CsZn0.25W1.75O6 is known to have an energy gap of approximately 3.5 eV. The energy gap of Sr2CaWO6 is approximately 3.6 eV. Zinc iodate is characterized by an energy gap of approximately 3.9 eV. For manganese(II) chromite (MnCr2O4), $E_g$ = 2.5 eV.